| compound | magnetic order, experimental |
|---|---|
| NaCuO2 (C2/m, diamagnetic) | none |
| PuP (Fm-3m, by magnetisation measurements, at low temperature) | ferromagnetic |
| Fe3Ge (P63/mmc, by magnetisation and Mössbauer measurements) | ferromagnetic |
| CeIn2Ni9 (P4/mbm, at low temperatures) | none |
| KMnP (P4/nmm, in a pattern that doubles the cell along c, by neutron diffraction) | antiferromagnetic |
| TbPdSn (Pnma, down to 4.2 K, by magnetic susceptibility) | antiferromagnetic |
| CeB6 (Pm-3m, with k = (1/4, 1/4, 0) and (1/4, 1/4, 1/2), by neutron diffraction, at low temperature) | antiferromagnetic |
| NaCrSe2 (R-3m, in ferromagnetic layers stacked antiparallel along c, at 4.2 K, by neutron diffraction, on a powder) | antiferromagnetic |
| La2Co2Se2O3 (I4/mmm, noncollinear, with k = (1/2, 1/2, 0), at 10 K, by neutron diffraction, on a powder) | antiferromagnetic |
| CoSi2Sm (Cmcm, of the Sm moments, by magnetic measurements, for Sm) | antiferromagnetic |
| GdH2 (Fm-3m, at low temperature) | antiferromagnetic |
| PuPt2 (Fd-3m, down to 2 K, by magnetic susceptibility and resistivity) | ferromagnetic |
| BaCu2Ge2O7 (Pnma, canted, with a weak ferromagnetic moment, down to 2 K, by SQUID magnetometry, on a polycrystal) | antiferromagnetic |
| SrCoO2.5 (Ima2, in a G-type pattern, at 10 K, by neutron diffraction, on a powder) | antiferromagnetic |
| U3Fe2Ge7 (Cmmm, at 2 K, by magnetisation measurements, on a single crystal) | ferromagnetic |
| MnBr2 (P-3m1, with ferromagnetic stripes within the layers, by neutron diffraction, at low temperature) | antiferromagnetic |
| Nd0.75Ba0.25MnO3 (Pnma, orthorhombic distorted perovskite (pseudocubic)) | ferromagnetic |
| IrO2 (P42/mnm, at 2 K, from the magnetic susceptibility) | none |
| Ni2Mo3O8 (P63mc, hexagonal, polar honeycomb M2Mo3O8 type, 2 K) | antiferromagnetic |
| EuPd2 (Fd-3m, by magnetisation measurements, on a single crystal, at low temperature) | ferromagnetic |
| KCuF3 (P4/mbm, in an A-type pattern, down to 4.4 K, by neutron diffraction, on a sample of two mixed polytypes) | antiferromagnetic |
| Gd2In (P63/mmc, from the magnetisation, below 100 K, with another order above it) | antiferromagnetic |
| Mn3Si (Fm-3m, cubic DO3 (ordered Fe3Al type)) | antiferromagnetic |
| MgMnGe (P4/nmm, at 2 K, by neutron diffraction) | antiferromagnetic |
| EuAl4 (I4/mmm, in a helical pattern, at 7 K, by resonant magnetic x-ray scattering, on a single crystal) | antiferromagnetic |
| UBe13 (Fm-3c) | none |
| GdCo2 (Fd-3m, down to 2 K, by magnetisation, on a melt-spun polycrystal) | ferrimagnetic |
| BiFe0.5Sc0.5O3 (Pnma, antipolar orthorhombic perovskite, 1.5 K) | antiferromagnetic |
| LiCu2O2 (Pnma, orthorhombic) | antiferromagnetic |
| Er6Ni2Sn (Immm, of the Er moments, in a non-collinear, commensurate pattern, by neutron diffraction, on a powder, for Er) | antiferromagnetic |
| MgSnTm (I4/mmm, in an incommensurate modulated pattern, by neutron diffraction, on a powder) | antiferromagnetic |
| UNiSn (F-43m, of the U moments, of type I, with alternating ferromagnetic (001) planes, by neutron diffraction, at low temperature, for U) | antiferromagnetic |